Task: give the experimental result for U3Si2 (P4/mbm, polycrystal, 98% dense).
Answer: Young's modulus 125 GPa